The accepted value for the forbidden gap of Cs2CdGe3Se8 is about 2.49 eV.

RbNi2Se2 is a metal, with no forbidden gap.

The accepted value for the forbidden gap of Na2ZnSe2 is 2.9 eV.

Pb2TiOF(SeO3)2Cl is a wide-gap material. Its forbidden gap is 3.34 eV.

Barium triselenide is a semiconductor. Its forbidden gap is around 1.6 eV.

Consider Cd4SiSe6, which has a forbidden gap of 1.95 eV.

The valence and conduction bands of CsHfCuSe3 are separated by approximately 1.2 eV.

La3Se4Cl is characterized by a forbidden gap of 1.75 eV.

With a forbidden gap of approximately 4.77 eV, K2Cd(SeO3)2 is a wide-gap material.

Ba2MnO2Ag1.86Se2 is a semiconductor whose forbidden gap is 1.18 eV.